When PbSO3 (P21/m, at 589 nm, least principal value) is measured, the refractive index is 2.035.

Researchers measured SnS2 (P-3m1, film, 20 nm, at 1800 nm, in the basal plane) and found that its refractive index is 2.6537.

Researchers measured Cs2CoCl4 (Pnma, powder, at 589 nm, greatest principal value) and found that its refractive index is 1.596.

Researchers measured KBSi2O6 (P212121, at 589 nm, middle principal value) and found that its refractive index is 1.563.

Researchers measured Te (P3221, at 8000 nm, along c) and found that its refractive index is 6.2.

Researchers measured Na2SO4 (Fddd, at 589 nm, middle principal value) and found that its refractive index is 1.473.

When Lu2O3 (Ia-3, at 589.3 nm) is measured, the refractive index is 1.9349.

Researchers measured CsClO3 (R3m, powder, at 589 nm, in the basal plane) and found that its refractive index is 1.587.